NaNO2
Band gap: 3.14 eV

Gd2SiO5
Band gap: 5.95 eV

Al2SiO5
Band gap: 9.4 eV

KIO3
Band gap: 4.02 eV

Y2Mo4O15
Band gap: 3.5 eV

Sr3.00N0.92O0.060Sb1.00
Band gap: 1.15 eV

Sb2PbO6
Band gap: 3.54 eV

Sr0.97La0.03TiO3
Band gap: 3.12 eV

Na2La2Ti3O10
Band gap: 3.5 eV

BaNbO2N
Band gap: 1.7 eV